KP(HO2)2 (Fdd2): Slope dTc/dx of the ferroelectric ordering (Curie) temperature, where the polar orthorhombic phase forms from the paraelectric tetragonal one, with the fraction x of P replaced by As in KH2P(1-x)As(x)O4; approximate, linear at impurity-level x; negative means As lowers Tc (about 0.6 K per 1% of P replaced) by measurement -> value -60 K per unit As fraction x